Mo₃Ge is metallic, so its bandgap is 0 eV.

The valence and conduction bands of Cs₂SnGeBr₆ are separated by about 1.9 eV.

What is the bandgap of ZrGe? It has none, as it is a metal.

RuSi0.5Ge0.5 is known to have a bandgap of 0.2 eV.

ZnEuGeS₄ possesses a bandgap of about 2.26 eV.

RuGe is characterized by a bandgap of around 0.15 eV.

CsSn0.66Ge0.34Br3 is characterized by a bandgap of approximately 1.9 eV.

LaPt₂Ge₂ is a metal, with no bandgap.

Ga₄Pb₄GeS₁₂ is a semiconductor with a bandgap of approximately 2.35 eV.

GeO₂ (rutile) is a wide-gap material with a bandgap of 4.68 eV.